Another example is Pb₄SeBr₆, with a band gap of about 1.6 eV.

$E_g$(InSb₂Se₄Br) = 1.35 eV.

PbSbO₂Br has a wider band gap (2.67 eV) than BiBr0.5I0.5 (0.1 eV).

What is the band gap of niobium pentabromide? It is 2.0 eV.

Cs2SnCl2.97Br3.03 exhibits a band gap of 3.59 eV.